With a gap of 1.8 eV, Hg2Ta2O7 is a semiconductor.

For SrHgGeSe4, Eg = 2.42 eV.

The accepted value for the gap of Cd2Hg2Br2S2 is 2.41 eV.

Going from KHgSb to Ag6HgSiSe6, the gap rises from 0.2 eV to 1.0 eV.

Take the gap of mercury monoxide to be 2.2 eV.